Values from experiment

According to lab measurements, BaSi (Cmcm) has a unit cell of a = 5.028 Å, b = 11.929 Å, c = 4.131 Å, 30.97 Å³ per atom.
According to lab measurements, Mg1.97Li0.03Si0.3Sn0.7 (Fm-3m, doped, cubic antifluorite) has a unit cell of a = 6.61 Å.
According to lab measurements, Ru0.7Pt0.3 (Fm-3m, nanostructure) has a unit cell of a = 3.852 Å.
In the laboratory, HfFeCl6 (P-31c) shows a unit cell of a = 6.274 Å, c = 11.779 Å, 25.10 Å³ per atom.
In the laboratory, MgNi3B2 (P6422, powder) shows a unit cell of a = 4.88 Å, c = 8.788 Å.
In the laboratory, BiSeBr (Pnma, film) shows a unit cell of a = 8.21 Å, b = 4.11 Å, c = 10.44 Å.
According to lab measurements, ZnIn2Se4 (I-4) has a unit cell of a = 5.711 Å, c = 11.42 Å, 26.60 Å³ per atom.
According to lab measurements, MoTe2 (Pmn21, orthorhombic Td, Pmn2_1 setting, 115 K) has a unit cell of a = 3.463 Å, b = 6.326 Å, c = 13.878 Å.
In the laboratory, Sm (P63/mmc) shows a unit cell of a = 3.644 Å, c = 5.876 Å, 33.79 Å³ per atom.
In the laboratory, LaCrO3 (Pnma) shows a unit cell of a = 5.481 Å, b = 7.761 Å, c = 5.518 Å.
In the laboratory, C6H2NF5 (Cc, 100 K) shows a unit cell of 10.79 Å³ per atom.
In the laboratory, CH7N9 (P21/c, 150 K) shows a unit cell of 9.61 Å³ per atom.
In the laboratory, CaBi2 (Cmcm) shows a unit cell of a = 4.697 Å, b = 17.069 Å, c = 4.613 Å, 30.82 Å³ per atom.
According to lab measurements, Y2CrCoO6 (Pnma, 295 K) has a unit cell of a = 5.48 Å.
In the laboratory, Cr2Fe3Si3O12 (Ia-3d) shows a unit cell of a = 11.67 Å, 9.93 Å³ per atom.
According to lab measurements, TaInO4 (P2/c, powder) has a unit cell of c = 5.158 Å.
In the laboratory, VCl3 (R-3) shows a unit cell of a = 6.012 Å, c = 17.34 Å, 22.62 Å³ per atom.
According to lab measurements, TlCl (Pm-3m) has a unit cell of a = 3.84 Å.
In the laboratory, MnCoNiSn (Fm-3m) shows a unit cell of a = 6.025 Å.
According to lab measurements, Sr5As3O12F (P63/m, 294 K) has a unit cell of a = 9.99 Å, c = 7.395 Å, 15.22 Å³ per atom.
According to lab measurements, Ba2CdS3 (Pnma) has a unit cell of a = 8.915 Å, b = 4.336 Å, c = 17.244 Å.
In the laboratory, HgAs2H2F14 (P-1, 150 K) shows a unit cell of 13.33 Å³ per atom.
In the laboratory, Cs2TiF6 (P-3m1, 295 K) shows a unit cell of a = 6.213 Å, c = 5.004 Å.
According to lab measurements, SrSe (Fm-3m) has a unit cell of a = 6.232 Å.